Another example is BaHf0.64Zr0.36S3, with a band gap of 1.96 eV.

Take the band gap of PbS0.5Se0.5 to be 0.33 eV.